| Crystal | Band-gap energy (eV) |
|---|---|
| LaTaO₂N | 1.9 |
| La | 0 |
| AgLaSiS₄ (P21/c) | 3.33 |
| LaS0.813Se0.187F | 2.53 |